Laboratory data

composition & method & longitudinal speed of sound [km/s] \\
\hline
Yb (Fm-3m) & experiment & 1.94 \\
Er (P63/mmc) & experiment & 3.13 \\
In4Se3 (Pnnm, polycrystal) & experiment & 3.15 \\
Ti2AlN (P63/mmc, polycrystal) & experiment & 8.553 \\